Laboratory data

Q: What spin orbit splitting has been measured for Sn (Fd-3m)?
A: 0.8 eV.